| Material | $E_g$ (eV) |
|---|---|
| C28H20F4N6 | 0.81 |
| NbO2F | 3.2 |
| LiYF4 | 10.3 |
| CF0.5 | 2.2 |